AlNb₂ is a metallic conductor, and has no forbidden gap.

The forbidden gap of Er₂Al₃Si₂ is 0 eV, as it is metallic.

Consider silver aluminum telluride, which has a forbidden gap of 2.27 eV.

The forbidden gap of triiron aluminide (Fe₃Al) is 0 eV, as it is metallic.

Yttrium aluminium borate is characterized by a forbidden gap of approximately 7.5 eV.

What is the forbidden gap of Cu₉Al₄? It has none, as it is a metal.

YAl₂Si₂ is a metallic conductor, and has no forbidden gap.

CeRhAl₄Si₂ has a forbidden gap of 0 eV. It is a metal.

Al0.08In1.92Se3 exhibits a forbidden gap of about 1.8 eV.

Al₈Fe₄Np is a metallic conductor, and has no forbidden gap.